With a band gap of around 1.98 eV, Cu2ZnSn0.3Ge0.7S4 is a semiconductor. For Y2PdGe3, the band gap is zero. CeIrGe3 is a metallic conductor, and has no band gap. Pb0.88Ge0.12Se's band gap is around 0.28 eV. Li2Ga2GeS6 is a wide-gap material. Its band gap is around 3.51 eV. For EuNiGe3, the band gap is zero. Ge30P16Te8 has a band gap of 0.62 eV. SrPdGe3 has a band gap of 0 eV. It is a metal. For TaGe1.5Si0.5, the band gap is zero. What is the band gap of Na2In2GeS6? It is 3.17 eV.